Band gap
- silicon monoarsenide (SiAs): 1.45 eV
- Rb₇NbAs₄: 1.8 eV
- In0.99Ga0.01As: 0.41 eV
- BaRu₂As₂: 0 eV
- Cd3As1.32P0.68: 0.23 eV
- arsenic (As): 0.3 eV